Laboratory data

composition, source, value [1e7 erg/cm3]
"FeCo (Pm-3m, film, 295 K): Bulk (volume) uniaxial magnetic anisotropy energy of B2-ordered FeCo stretched along [001] to c/a = 1.20 by in-plane epitaxial compression on Rh(001), at room temperature; positive means the easy axis is the elongated [001] axis", experimental, 2.5